K2Zn3S4
Band gap: 3.7 eV

Zn0.97Cd0.03Se
Band gap: 2.66 eV

ZnTa2O6
Band gap: 4.36 eV

ZnFe2O4
Band gap: 1.9 eV

ZnSnO3
Band gap: 3.5 eV

Zn2Mo3O8
Band gap: 1.9 eV